Band gap
- SnZrSe₃: 1.07 eV
- ZrRhSi: 0 eV
- Ti0.25Zr0.75: 0 eV
- Zr₅Ge₃: 0 eV
- barium zirconium sulfide (BaZrS₃): 1.81 eV
- zirconium diselenide (ZrSe₂): 1.2 eV